Ag6HgSiSe6 and CdAg2(PS3)2 have gaps of 1.0 and 2.49 eV, respectively.